Measured properties

Fe0.333Co0.333Ni0.333 (Fm-3m, 5 K) by measurement -> saturation moment per atom 1.702 μB
Nd(GeRh)2 (I4/mmm, 4.2 K) by measurement -> saturation moment per atom 0.518 μB
FeMnVGa (Fm-3m, disordered L2_1-type Heusler, Fe/Mn mixed 50:50, 5 K) by measurement -> saturation moment per atom 0.23 μB
CoCr2O4 (Fd-3m, normal cubic spinel) by measurement -> saturation moment per atom 0.01143 μB
Li2CuO2 (Immm, 1.45 K) by measurement -> saturation moment per atom 0.198 μB
NdCo10Mo2 (I4/mmm, 4.2 K) by measurement -> saturation moment per atom 0.8154 μB
DyRh6Ge4 (P-6m2) by measurement -> saturation moment per atom 0.8455 μB
MnFe2Si (Fm-3m, 100 K) by measurement -> saturation moment per atom 0.625 μB
Sr2FeMoO6 (I4/m, polycrystal, 8 K) by measurement -> saturation moment per atom 0.345 μB
Ni50Mn27In11.5Ga11.5 (Fm-3m, 6 K) by measurement -> saturation moment per atom 1.045 μB
FeCo2Ge (Fm-3m, polycrystal, 5 K) by measurement -> saturation moment per atom 1.42 μB
USb2Au (P4/nmm, 1.9 K) by measurement -> saturation moment per atom 0.2 μB
GaV4Se8 (R3m, rhombohedral distorted lacunar spinel, 1.8 K) by measurement -> saturation moment per atom 0.06538 μB
EuIn2As2 (P63/mmc, 2 K) by measurement -> saturation moment per atom 1.38 μB
UBiTe (P4/nmm, along c, 2 K) by measurement -> saturation moment per atom 0.7333 μB
EuAuSb (P63/mmc, in the basal plane, 2 K) by measurement -> saturation moment per atom 2.273 μB